PbTb₂Te₄ and Pb₉As₄S₁₅ have bandgaps of 0.49 and 1.6 eV, respectively.

The conduction band of Pb₂Ti₄O₉F₂ lies around 3.0 eV above its valence band.

It takes approximately 2.0 eV to lift an electron across the bandgap of Pb₇S₂Br₁₀.

Lead chloride is a wide-gap material. Its bandgap is 4.88 eV.

Lead hafnium oxide is characterized by a bandgap of 3.4 eV.